SrC6 has a band gap of 0 eV. It is a metal. Eg(SrGe2O3S2) = 3.73 eV. The band gap is 3.75 eV in Sr3V2O8, against 1.07 eV in SrFBiS2.